The bandgap is 1.94 eV for Er2Ti2S2O5, 3.51 eV for Sr3Ti2O5F4, 0 eV for TiB and 3.1 eV for Bi12TiO20.